As measured, PdSi (Pnma, film, 295 K) is found to have a resistivity of 18 μΩ cm.
As measured, Cd2Re2O7 (Fd-3m, cubic pyrochlore, 300 K) is found to have a resistivity of 320 μΩ cm.
As measured, PtSn4 (Ccce, orthorhombic PtSn4 type, 295 K) is found to have a resistivity of 42 μΩ cm.
As measured, MnSb (P63/mmc, film, 75 nm, 295 K) is found to have a resistivity of 100 μΩ cm.
SrVO3 (Pm-3m, film, 20 nm, 300 K) was studied experimentally, and its resistivity equals 49 μΩ cm.
UPt3 (P63/mmc, in the basal plane, 295 K) was studied experimentally, and its resistivity equals 238 μΩ cm.
TiSi2 (Fddd, 295 K) was studied experimentally, and its resistivity equals 16.9 μΩ cm.
As measured, LuBiPt (F-43m, 295 K) is found to have a resistivity of 137 μΩ cm.
SrNbO3 (Pm-3m, film, 300 K) was studied experimentally, and its resistivity equals 28.2 μΩ cm.
CoSi2 (Fm-3m, film, 295 K) was studied experimentally, and its resistivity equals 19 μΩ cm.
As measured, Mo (Im-3m, polycrystal, 293 K) is found to have a resistivity of 5.34 μΩ cm.
As measured, Al13Co4 (Pmn21, along a, 295 K) is found to have a resistivity of 69 μΩ cm.